Measured properties

## Cs (Fm-3m, fcc to orthorhombic): transition to orthorhombic phase on compression
Experimental results
value: 4.2 GPa